Experimental results

When U2Ir2In (P4/mbm) is measured, the unit cell is c = 3.582 Å. Researchers measured Fe3O4 (Fd-3m, 8 K) and found that its unit cell is a = 8.386 Å, 10.53 Å³ per atom. When LiGdCl4 (I41/a) is measured, the unit cell is a = 6.463 Å, c = 13.163 Å, 22.91 Å³ per atom. When SmH5Se2O8 (P212121, 293 K) is measured, the unit cell is a = 6.667 Å, b = 7.031 Å, c = 16.426 Å, 12.03 Å³ per atom. Researchers measured BiBr (C2/m) and found that its unit cell is 33.90 Å³ per atom. Researchers measured Li2BeH4 (P21/c, 293 K) and found that its unit cell is 8.76 Å³ per atom. Researchers measured CrBO3 (R-3c) and found that its unit cell is a = 4.573 Å, c = 14.23 Å, 8.59 Å³ per atom. When H2PbC4S4N4 (Pbca, 291 K) is measured, the unit cell is a = 8.435 Å, b = 24.105 Å, c = 9.251 Å, 15.67 Å³ per atom. Researchers measured NdZn5 (P6/mmm) and found that its unit cell is a = 5.404 Å, c = 4.243 Å, 17.88 Å³ per atom. When Sr1.95Eu0.05Si5N8 (Pmn21) is measured, the unit cell is a = 5.71 Å, b = 6.821 Å, c = 9.336 Å. Researchers measured Sn4Ir (I41/acd) and found that its unit cell is a = 6.31 Å, c = 22.77 Å, 22.66 Å³ per atom. When Co4P4H23C4N4O17F (Cmcm, 295 K) is measured, the unit cell is a = 14.895 Å, b = 9.713 Å, c = 13.688 Å, 8.69 Å³ per atom. Researchers measured LiCaAs (Pnma) and found that its unit cell is a = 7.233 Å, b = 4.313 Å, c = 7.895 Å. Researchers measured CdC6O4N8H6 (P3121, 293 K) and found that its unit cell is a = 12.762 Å, c = 7.634 Å, 14.36 Å³ per atom. When ThSn2 (Cmcm) is measured, the unit cell is a = 4.463 Å, b = 17.062 Å, c = 4.379 Å, 27.79 Å³ per atom. When Pr7Ni2Si5 (Pnma, powder, orthorhombic Pnma) is measured, the unit cell is a = 23.32 Å, b = 4.302 Å, c = 13.84 Å. Researchers measured Cu2GeS3 (Cc, powder) and found that its unit cell is a = 6.439 Å, b = 11.316 Å, c = 6.416 Å. Researchers measured Na4Al3Si3IO12 (P-43n, 293 K) and found that its unit cell is a = 9.032 Å, 16.02 Å³ per atom. Researchers measured ZrB12 (Fm-3m, cubic UB12-type, 97 K) and found that its unit cell is a = 7.399 Å. When GdTe3 (Cmcm) is measured, the unit cell is c = 4.33 Å. Researchers measured C12H36Cl12O6S6Tc3 (P-1, 200 K) and found that its unit cell is a = 8.703 Å, b = 8.968 Å, c = 13.901 Å. When YB4H20N (P21/c, 233 K) is measured, the unit cell is 9.84 Å³ per atom. Researchers measured ScCuO2 (P63/mmc) and found that its unit cell is a = 3.223 Å, c = 11.413 Å. When H3NCl (Pa-3, 291 K) is measured, the unit cell is a = 7.873 Å, 12.20 Å³ per atom. Researchers measured CsPrHgSe3 (Cmcm, 153 K) and found that its unit cell is a = 4.339 Å, b = 15.74 Å, c = 11.244 Å, 31.99 Å³ per atom. When Ca4YbB3O10 (Cm, powder, 295 K) is measured, the unit cell is a = 8.061 Å, b = 16.005 Å, c = 3.518 Å. When USi2 (I41/amd) is measured, the unit cell is a = 3.922 Å, c = 14.154 Å. Researchers measured Cs2MoCl6 (Fm-3m, powder) and found that its unit cell is a = 10.27 Å. When Ag2CdSiS4 (Pmn21, 294 K) is measured, the unit cell is b = 6.782 Å. Researchers measured LiAlO2 (P41212, powder, gamma, tetragonal, 345 K) and found that its unit cell is a = 5.159 Å, c = 6.27 Å. Researchers measured Ba5AlIr2O11 (Pnma) and found that its unit cell is a = 18.836 Å, b = 5.789 Å, c = 11.103 Å, 15.93 Å³ per atom. When BaLa2PtO5 (P4/mbm) is measured, the unit cell is a = 6.906 Å, c = 5.938 Å, 15.73 Å³ per atom.